GdSF (E_g = 2.53 eV) is a semiconductor. It takes about 2.48 eV to lift an electron across the band gap of Cd2NF.